Table 4. Bandgap of some solids
Material	Eg (eV)
C14H14N2O2	2.5
MoC0.5B0.5	0